The conduction band of AgIn(WO4)2 lies approximately 3.12 eV above its valence band. How wide is the band gap in Li4WO5? It's about 4.0 eV.